CsI (Pm-3m): Solubility limit of Rb in CsCl-type CsI at 25 °C: the largest fraction of Cs replaced by Rb before the miscibility gap with rock-salt RbI begins by measurement -> value 0.163 mole fraction RbI
RbI (Fm-3m, 295 K): RbI mole fraction at the I-rich edge of the RbI-RbBr miscibility gap at room temperature; at equilibrium up to 18% of the I in RbI can be replaced by Br in a single rock-salt phase by measurement -> value 0.82 mole fraction RbI